{"formula": "GaN (P63mc, film): Solubility limit of B on Ga sites in wurtzite GaN grown by MOVPE at 1000 °C on 6H-SiC: the largest B fraction held in a single phase, with more boron separating as h-BN (a limit under epitaxial growth, not an equilibrium value; B fraction from X-ray diffraction by Vegard's law)", "source": "experimental", "value [% of Ga sites]": 1.5}